Measured properties

Lu2Si2O7 (C2/m): Electron spin S of trace vanadium in Lu2Si2O7, deduced from EPR: the ion is V3+ (3d2, two unpaired electrons), not the isovalent V4+, and is assigned to the tetrahedral Si site from its hyperfine and zero-field splittings. The vanadium is an uncontrolled impurity of unstated amount by measurement -> value 1 spin quantum number S